As measured, VSi2 (P6422) is found to have a unit cell of a = 4.573 Å, c = 6.374 Å, 12.82 Å³ per atom. As measured, LaCuW2O8 (P-1) is found to have a unit cell of 13.50 Å³ per atom. Pr3TiSb5 (P63/mcm, 295 K) was studied experimentally, and its unit cell equals a = 9.383 Å, c = 6.216 Å, 26.33 Å³ per atom. As measured, Y0.757Nd0.004Sm0.009Gd0.025Tb0.006Dy0.060Ho0.026Er0.048Tm0.007Yb0.048Lu0.015Pb0.002Th0.005P0.575As0.408Si0.004O4 (I41/amd) is found to have a unit cell of a = 6.959 Å, c = 6.139 Å.